Reported measurements

| formula | value [eV], measured |
|---|---|
| GaCuSe2 (I-42d): Bowing of the band-edge (A exciton) energy of bulk CuAl(x)Ga(1-x)Se2 crystals, as the coefficient c in E = x E(CuAlSe2) + (1-x) E(CuGaSe2) + c x(1-x); negative means the gap lies below the straight line between the end members | -0.28 |
| Al (Fm-3m): Formation energy of one self-interstitial atom in pure fcc Al (energy cost, positive), experimental value quoted from a data compilation | 3 |